With a gap of 2.31 eV, Ba2YInSe5 is a semiconductor.

Tl2Ge2Se5 (Eg = 2.0 eV) is a semiconductor.